Eg(LaFS0.25Se0.75) = 2.28 eV. The band gap of Ge₂Ir₂La is 0 eV, as it is metallic. LaTl₃ is metallic, so its band gap is 0 eV. La has a band gap of 0 eV. It is a metal. Take the band gap of CsLa₂Ti₂NbO₁₀ to be approximately 3.85 eV. LaPb₃ is a metal (Eg = 0 eV).